Nb₂Sn₂O₇ is known to have a band gap of 2.3 eV.

The band gap of Ce₂Sn₅ is 0 eV, as it is metallic.